Measured properties

In2Au (Fm-3m, polycrystal): Solid solubility limit of Ga in fluorite-type AuIn2, where Ga replaces In: about this much Ga, as a percentage of all atoms, dissolves with the structure kept (average for alloys annealed at 280 °C) | measured | value 9.5 at.%